The forbidden gap of molybdenum diphosphide is 0 eV, as it is metallic.

Rhodium monophosphide has a forbidden gap of 0 eV. It is a metal.

Consider Li6PS5I, which has a forbidden gap of around 3.91 eV.

Cu6PS5Br has a 2.2 eV forbidden gap.

CrAg(PS3)2 has a forbidden gap of 1.32 eV.

Co(SiP)3 ($E_g$ = 1.46 eV) is a semiconductor.

The accepted value for the forbidden gap of gallium(III) phosphate (GaPO4) is about 7.1 eV.

Cd3PCl3 has a wider forbidden gap (2.7 eV) than CuGe2P3 (0.9 eV).

The accepted value for the forbidden gap of ZnSnP14 is approximately 1.6 eV.